Laboratory data

As measured, SrHCl (P4/nmm) is found to have a unit cell of a = 4.105 Å, c = 6.961 Å, 19.55 Å³ per atom. As measured, FeH5C2SN2O3 (C2/c, 150 K) is found to have a unit cell of 11.28 Å³ per atom. UH8S2O12 (Pnma) was studied experimentally, and its unit cell equals a = 14.646 Å, b = 11.079 Å, c = 5.691 Å, 10.04 Å³ per atom. Mn5Si3 (P63/mcm) was studied experimentally, and its unit cell equals a = 6.898 Å, c = 4.802 Å, 12.37 Å³ per atom. CrI3 (R-3) was studied experimentally, and its unit cell equals a = 6.867 Å, c = 19.807 Å. As measured, Yb2Ti2O7 (Fd-3m, powder, cubic pyrochlore, 100 K) is found to have a unit cell of a = 10.007 Å. As measured, H3C6SBrN2 (P-1, 293 K) is found to have a unit cell of 13.04 Å³ per atom. As measured, YGa1.26Si0.74 (I41/amd, 120 K) is found to have a unit cell of c = 14.255 Å. As measured, C11H12S2 (P-1, 293 K) is found to have a unit cell of 10.50 Å³ per atom. As measured, CuAlCr4S8 (F-43m, powder, 300 K) is found to have a unit cell of a = 9.941 Å. As measured, EuPd2Si2 (I4/mmm, powder, 295 K) is found to have a unit cell of a = 4.242 Å, c = 9.88 Å. CaPd2 (Fd-3m, powder) was studied experimentally, and its unit cell equals a = 7.665 Å. TbGa3Os (Pm-3m) was studied experimentally, and its unit cell equals a = 6.408 Å, 17.54 Å³ per atom. As measured, FeSnRh2 (I4/mmm) is found to have a unit cell of a = 4.15 Å, c = 6.91 Å. As measured, Pr2Hf2O7 (Fd-3m, powder, cubic pyrochlore, 1.5 K) is found to have a unit cell of a = 10.666 Å. Tb6Br7 (C2/m) was studied experimentally, and its unit cell equals 29.15 Å³ per atom. As measured, CoAs (Pnma, powder) is found to have a unit cell of a = 5.282 Å, b = 3.488 Å, c = 5.865 Å. Ta9.916W1.084 (Im-3m) was studied experimentally, and its unit cell equals a = 3.292 Å. UCl2O (Pbam) was studied experimentally, and its unit cell equals a = 15.25 Å, b = 17.8 Å, c = 3.996 Å, 22.60 Å³ per atom. NaYNiWO6 (P21, 300 K) was studied experimentally, and its unit cell equals 11.32 Å³ per atom. As measured, Na3AlF6 (P21/c, monoclinic alpha phase, P21/n setting, 295 K) is found to have a unit cell of a = 5.414 Å. Na2ZnBr4 (Pnma) was studied experimentally, and its unit cell equals a = 14.463 Å, b = 8.53 Å, c = 6.766 Å, 29.81 Å³ per atom. As measured, KPrSe2O8 (P21/c) is found to have a unit cell of 15.09 Å³ per atom. C14H8S6 (P21/c, 298.1 K) was studied experimentally, and its unit cell equals a = 7.829 Å.